Experimental results

- CdAg (Pm-3m, powder): unit cell (lab-measured) a = 3.332 Å
- SmRu2PC (Cmcm): unit cell (lab-measured) c = 7.099 Å
- C24H16S2 (P21/c, 293 K): unit cell (lab-measured) a = 6.148 Å, b = 7.535 Å
- CaCoH12C6O12 (C2/c, 298 K): unit cell (lab-measured) 9.33 Å³ per atom